| Material | Eg (eV) |
|---|---|
| NaBrO3 | 4.85 |
| Cs2NaInCl6 | 4.9 |
| NaTaO3 | 4.0 |
| Na2ZnGe2Se6 | 2.36 |